HgMg
Bandgap: 0 eV

MgSn(OH)6
Bandgap: 4.09 eV

Ca0.98Mg0.02TiO3
Bandgap: 3.44 eV

IrMn3
Bandgap: 0 eV